Experimental results

CH2N6 (P21/c, 153 K) by measurement -> unit cell 10.91 Å³ per atom
SmRu2 (Fd-3m) by measurement -> unit cell a = 7.564 Å, 18.03 Å³ per atom
Sr3NaTaO6 (R-3c) by measurement -> unit cell a = 9.787 Å, c = 11.611 Å
BaSiPt (P213, powder) by measurement -> unit cell a = 6.639 Å